| Material | Band gap (eV) |
|---|---|
| BaHfN2 | 2.17 |
| CaSnN2 | 2.3 |
| Mg0.375Mn0.625GeN2 | 2.7 |
| zinc nitride fluoride (Zn2NF) | 2.8 |
| LaNi2AsN | 0 |
| Sr3.00N0.92O0.060Sb1.00 | 1.15 |